| Compound | $E_g$ (eV) |
|---|---|
| U3Ni3Sb4 | 0.27 |
| Ni3(PO4)2 | 4.74 |